Beryllia has a bandgap of 10.6 eV.

The conduction band of yttrium tantalate lies 5.1 eV above its valence band.

Zn3Pb3TeP2O14 has a wider bandgap (4.9 eV) than calcium metatantalate (4.0 eV).